Another example is BiCuSO, with a band gap of about 1.07 eV. Strontium bismuth niobium oxide (SrBi2Nb2O9) has a band gap of 3.43 eV. Bismuth silicon oxide (Bi12SiO20) is a wide-gap material with a band gap of 3.25 eV. With a band gap of around 0.24 eV, Mg3Sb1.2Bi0.8 is a narrow-gap material. The band gap is 3.24 eV in Bi2O2(OH)(NO3), against 2.54 eV in caesium bismuth bromide.